The bandgap of MoAl2 is 0 eV, as it is metallic.

Al2CdSe4 is a semiconductor with a bandgap of 2.95 eV.

Aluminium trifluoride has a wider bandgap (11.0 eV) than calcium gadolinium aluminum oxide (CaGdAlO4) (4.5 eV).

NaAl(MoO4)2 is a wide-gap material whose bandgap is 4.5 eV.

The bandgap of CaAlSi is 0 eV, as it is metallic.

Vanadium trialuminide (VAl3) is metallic, so its bandgap is 0 eV.

The bandgap of CePd2Al is 0 eV, as it is metallic.

LuAl3 is a metal, with no bandgap.

For Al0.9In1.1Se3, E_g = 2.3 eV.